SbSeBr (E_g = 1.84 eV) is a semiconductor.

Te2Br has a bandgap of approximately 0.6 eV.

NiBr2 is characterized by a bandgap of 3.5 eV.

BiBr0.5I0.5 is characterized by a bandgap of about 0.1 eV.

RbGeBr3 has a 2.74 eV bandgap.

With a bandgap of 3.5 eV, ScBr3 is a wide-gap material.

E_g(Ba1.812H2.618Br) = 3.1 eV.

The bandgap in SnBr2 amounts to about 3.4 eV.

The bandgap of CuAlBr3Cl is about 4.39 eV.

CsPbBr2.4Cl0.6 is a semiconductor whose bandgap is approximately 2.41 eV.